BaPrCuS3
Bandgap: 2.1 eV

Cu2I2Se6
Bandgap: 1.95 eV